Ca(MnAs)2 (P-3m1): Approximate As fraction x in CaMn2(P1-xAsx)2 at which replacing As by P changes the magnetic ordering transition: the heat-capacity anomaly is broad, with a suppressed transition temperature, for x above about 0.35 (less than about 65% of the As replaced by P) and is a sharp peak for x below it; the change lies between x = 0.360 and x = 0.314 | measured | value 0.35 As fraction x in CaMn2(P1-xAsx)2